Experimental results

[lab-measured] LaOs4P12 (Im-3, powder): unit cell = a = 8.08 Å
[lab-measured] LiBH12N4 (Pca21, 298 K): unit cell = a = 12.02 Å, b = 6.5 Å, c = 7.66 Å, 8.3 Å³ per atom
[lab-measured] C12H8Cl2HgN6 (P-1, 298 K): unit cell = 12.3 Å³ per atom
[lab-measured] Sr2CuTeO6 (I4/m): unit cell = a = 5.43 Å, c = 8.47 Å, 12.5 Å³ per atom